Bandgap
- K7NbAs4: 1.8 eV
- potassium graphitide: 0 eV
- potassium iodide (KI): 6.2 eV
- potassium dihydrogen phosphate: 7.0 eV
- KInSn2S6: 2.17 eV
- potassium dithioferrate: 0.35 eV